Tantalum triselenide (TaSe3) is metallic, so its band gap is 0 eV.

CsTaGeS5 is a semiconductor. Its band gap is around 1.99 eV.

Ta2Se is a metallic conductor, and has no band gap.

Magnesium ditantalate (MgTa2O6) possesses a band gap of about 4.28 eV.